Table 1. Energy gap of some solids
Material	E_g (eV)
LaZrO₂N	2.8
LaS0.108Se0.892F	2.23
AgLaSiS₄ (P21/c)	3.33
La₄Se₃O₄	1.89
La₂NiO₄	4.0
LaPt	0
LaTl₃	0
CaLa₄Ti₄O₁₅	3.79
La₂CuSbS₅	2.06
LaFeSiH	0